Reported measurements

HfGeTe (P4/nmm) was studied experimentally, and its unit cell equals a = 3.87 Å, c = 8.5 Å, 21.22 Å³ per atom.